Some typical values of the band gap are 2.81 eV for Cs2Hg3S4 and 0.22 eV for Cd0.2945Hg0.7055Te.